copper scandium oxide
Forbidden gap: 3.5 eV

CsHfCuS3
Forbidden gap: 1.7 eV